The conduction band of Cu2Ga2.4ZnS5.6 lies 2.3 eV above its valence band. Sr2SnS5 is characterized by a band gap of around 2.38 eV. What is the band gap of Pb2As2S5? It is 1.64 eV. Consider LaS0.254Se0.746F, which has a band gap of approximately 2.28 eV.